RbH is known to have a bandgap of approximately 4.91 eV. With a bandgap of about 2.53 eV, SiH0.8O0.1Cl0.1 is a semiconductor. Take the bandgap of SrAlSiH to be around 0.63 eV. For Ni(HO)2, $E_g$ = 3.5 eV. The conduction band of C8H6Cl2N2 lies around 3.8 eV above its valence band. How wide is the bandgap in NH4H2PO4? It's 6.8 eV.